For U3Cu3Sn4, the gap is zero. Consider Cu3DyS3, which has a gap of 1.6 eV. It takes around 1.5 eV to lift an electron across the gap of LiIn2CuSe4. The gap in Cu2ZnSiSe4 amounts to about 2.2 eV. The gap in CuI amounts to 3.0 eV. Take the gap of SrNdCuS3 to be 1.94 eV.